NaCu₅S₃ is a narrow-gap material whose band gap is 0.49 eV.

Na is metallic, so its band gap is 0 eV.

What is the band gap of NaIn0.9Fe0.1O2? It is approximately 2.8 eV.

NaScTe₂ possesses a band gap of 1.2 eV.